The forbidden gap in NaInS2 amounts to approximately 2.3 eV. Na3InP2 is a semiconductor with a forbidden gap of approximately 1.37 eV. InHg is metallic, so its forbidden gap is 0 eV. The valence and conduction bands of GaInO3 are separated by 3.3 eV. Ga0.85In0.15Se is a semiconductor. Its forbidden gap is approximately 1.89 eV. Li3InP2 is characterized by a forbidden gap of about 1.99 eV. Take the forbidden gap of Ga1.8In0.2O3 to be 4.36 eV. NaInSnS4 has a forbidden gap of around 2.4 eV. It takes approximately 1.25 eV to lift an electron across the forbidden gap of indium(II) selenide. InTlSnS4 (E_g = 1.8 eV) is a semiconductor.